Measured properties

By experiment, one obtains for CeRu3Si2 (P6/mmm) a Sommerfeld coefficient of 39 mJ/(mol K²).
Measurements on YMg2Cu9 (P63/mmc, roughly, below 9 K, from the specific heat, on a single crystal) yield a Sommerfeld coefficient of 15 mJ/(mol K²).
Measurements on UPd2Al3 (P6/mmm) yield a Sommerfeld coefficient of 150 mJ/(mol K²).
By experiment, one obtains for YFe2Ge2 (I4/mmm, roughly) a Sommerfeld coefficient of 100 mJ/(mol K²).
Measurements on YPtIn (P-62m, roughly, on a single crystal) yield a Sommerfeld coefficient of 6.7 mJ/(mol K²).
Measurements on ZrOs2 (P63/mmc, from the normal state's heat capacity, on a polycrystal) yield a Sommerfeld coefficient of 8.02 mJ/(mol K²).
By experiment, one obtains for YbNi4As2 (P42/mnm, below 6 K, from the heat capacity, on a single crystal) a Sommerfeld coefficient of 96 mJ/(mol K²).
By experiment, one obtains for USn3 (Pm-3m) a Sommerfeld coefficient of 170 mJ/(mol K²).
By experiment, one obtains for CaRh2P2 (I4/mmm, by heat capacity, on single crystals) a Sommerfeld coefficient of 10.7 mJ/(mol K²).
Measurements on LiFeP (P4/nmm, at low temperatures, from the heat capacity above Tc, on a polycrystal) yield a Sommerfeld coefficient of 16.08 mJ/(mol K²).
By experiment, one obtains for LaRhIn5 (P4/mmm, from the heat capacity) a Sommerfeld coefficient of 5.7 mJ/(mol K²).
By experiment, one obtains for CeMg3 (Fm-3m, in the antiferromagnetic state, at a low temperature, from the heat capacity, on a single crystal) a Sommerfeld coefficient of 370 mJ/(mol K²).